Experimental results

| formula | Néel temperature [K], lab-measured |
|---|---|
| Tm3Cu4Sn4 (C2/m, from the heat capacity, on a polycrystal) | 2.8 |
| TiAu (Pmma, give or take 2, by neutron diffraction, on a polycrystal) | 36 |
| CeIrGe3 (I4mm, of the Ce moments, by heat capacity, on a polycrystal, for Ce) | 8.5 |
| CeSnPd (P-62m, in a phase made at high pressure, by magnetisation and specific heat) | 5 |
| Ho (P63/mmc, by AC susceptibility, on a coarse-grained polycrystal) | 132 |
| Cu2FeSnSe4 (I-42m, roughly, by magnetic susceptibility) | 19 |
| EuZnSn (Pnma, though Mössbauer spectra show some order from 26.5 K, by magnetic susceptibility) | 20 |
| EuAuIn (Pnma, by magnetic susceptibility) | 21 |
| HoAuSn (F-43m, roughly, from the resistivity and magnetisation, on a single crystal) | 1.9 |
| PrCo2P2 (I4/mmm, of the Co moments, for Co) | 305 |
| Ho5(In2Ni)2 (Pbam, of the Ho moments, for Ho) | 31 |
| CrCuSe2 (R3m, of the Cr moments, for Cr) | 55 |
| HoCuSi (P63/mmc) | 7 |
| BaCoO2 (P3121, by magnetic susceptibility, on a powder) | 335 |
| TbScO3 (Pnma, by magnetisation and specific heat, on a single crystal) | 2.5 |
| Nd2Fe2O3Se2 (I4/mmm, of the Fe moments, by Mössbauer spectroscopy, for Fe) | 88 |